What is the energy gap of Na2In2GeS6? It is around 3.17 eV.

The energy gap in InI3 (P21/c) amounts to about 2.71 eV.

The energy gap of calcium indium sulfide (CaIn2S4) is about 1.98 eV.

The valence and conduction bands of CuIn5Te8 are separated by approximately 0.94 eV.